CsPbCO₃F's band gap is approximately 4.15 eV. The valence and conduction bands of Cs2SnCl2.35Br3.65 are separated by approximately 3.4 eV.